What is the band gap of RuS1.95? It is 1.36 eV. The band gap of URu2Si2 is 0 eV, as it is metallic. It takes around 1.9 eV to lift an electron across the band gap of Si4P4Ru. The valence and conduction bands of RuSb2Te are separated by about 1.2 eV.